Sr₂ZnO₂Cl₂ exhibits a bandgap of about 3.66 eV.

The accepted value for the bandgap of SrAl₂O₄ is approximately 6.5 eV.

SrCdGeSe₄ exhibits a bandgap of 1.9 eV.

SrPt₂Bi₂ is a metallic conductor, and has no bandgap.

For SrSi₂O₂N₂, the bandgap is 5.88 eV.

E_g(Sr₂TaInO₆) = 3.84 eV.